Cs2In2Cl6 is a semiconductor. Its band gap is around 3.0 eV.

The conduction band of CsInSe2 lies 2.81 eV above its valence band.

It takes 2.01 eV to lift an electron across the band gap of CsCdTmTe3.

Cs2NaBiCl6 is known to have a band gap of around 3.42 eV.

The conduction band of CsBr lies 7.3 eV above its valence band.

Another example is Cs2SnCl4.25Br1.75, with a band gap of approximately 3.77 eV.

The band gap of Cs2SnI3Br3 is about 1.43 eV.

Cs2InP2S7 exhibits a band gap of 3.24 eV.

CsPbBr0.9Cl2.1's band gap is 2.72 eV.

Cs2NaFeCl6 is known to have a band gap of 2.07 eV.